Rh2P is a metallic conductor, and has no forbidden gap.

P3Pd7 is a metallic conductor, and has no forbidden gap.

Consider Ge30P16Te8, which has a forbidden gap of 0.62 eV.

The conduction band of ZnPS3 lies 3.4 eV above its valence band.

It takes around 1.9 eV to lift an electron across the forbidden gap of GaInP2.

For TiOsP, the forbidden gap is zero.